For Nb3Sn2, the energy gap is zero. Take the energy gap of Cu2NiSnSe4 to be around 1.1 eV. How wide is the energy gap in Tl2Sn2S5? It's about 1.17 eV. Cu2BaSnSe3S's energy gap is about 1.55 eV. Ni3Sn4 is a metal (Eg = 0 eV). Cu2Sn3S7 is a semiconductor. Its energy gap is approximately 0.93 eV. SrCdSnS4 is known to have an energy gap of approximately 2.05 eV. For AgGaSnSe4, Eg = 1.7 eV. How wide is the energy gap in ZrNiSn? It's about 0.46 eV. InTlSnS4 has an energy gap of 1.8 eV.